Experimental results

compound	value (measured) [atom% V]
SnO2 (P42/mnm, powder): Solubility limit: the greatest amount of vanadium (as V4+ on Sn sites) that entered rutile SnO2 as a VxSn1-xO2 solid solution after calcination at 700 °C; only solutions with x below 0.02 stayed stable above 700 °C	10